The accepted value for the gap of ZnS is 3.67 eV.

InSb2S4Cl has a 1.8 eV gap.